Experimental results

BaB2O4 (R3c, 323 K) by measurement -> unit cell a = 12.58 Å, c = 12.79 Å, 13.9 Å³ per atom
SbAsF8 (P21/m) by measurement -> unit cell 15.5 Å³ per atom
Mg0.37Zn0.63O (P63mc) by measurement -> unit cell c = 5.17 Å
CoP2H18C6N2O8 (C2/c, 293 K) by measurement -> unit cell 8.8 Å³ per atom
Pd0.9Ni0.1 (Fm-3m) by measurement -> unit cell a = 3.87 Å
HgI2 (P42/nmc) by measurement -> unit cell a = 4.36 Å, c = 12.45 Å, 39.5 Å³ per atom
CoCu2SiS4 (I-42m) by measurement -> unit cell a = 5.26 Å, c = 10.32 Å, 17.9 Å³ per atom
Ag2C6O5N2H4 (P21/c, 293 K) by measurement -> unit cell 10.9 Å³ per atom